Another example is K2Ce(PO4)2, with a forbidden gap of 2.46 eV. The forbidden gap of Na3InP2 is 1.37 eV. CuP2 is a semiconductor whose forbidden gap is 1.55 eV. What is the forbidden gap of Ti2Te2P? It has none, as it is a metal. The forbidden gap of SrP2 (1.3 eV) is narrower than that of RbPAuSe3 (1.95 eV). Going from As0.19P0.81 to MnP4 (C2/c), the forbidden gap rises from 0.2 eV to 0.28 eV. What is the forbidden gap of SrOs4Sb12? It has none, as it is a metal. The forbidden gap of OsNb3 is 0 eV, as it is metallic.